Zr5Ge3 is a metallic conductor, and has no band gap. The band gap of SrPt4Ge12 is 0 eV, as it is metallic. LiGe2N3 is a wide-gap material whose band gap is 4.16 eV. Cd12Ge17B8O58 is a wide-gap material with a band gap of about 4.27 eV. Sr2ZnGe2O7's band gap is 4.31 eV. What is the band gap of Ge13Lu3Ru4? It has none, as it is a metal.